Y4Ti(SeO)4 is known to have an energy gap of about 0.32 eV.

Sm2Ti2S2O5 is characterized by an energy gap of 2.0 eV.